FeGa2.634Al0.366 and Cu0.645Ga0.615Ge0.38S2 have band gaps of 0.4 and 2.28 eV, respectively.